Table 7. Gap of some solids
Material	E_g (eV)
Sr₃B₆Rh₈	0
SrRu₂As₂	0
Sr₂ScO₃F	5.38
SrHgGeSe₄	2.42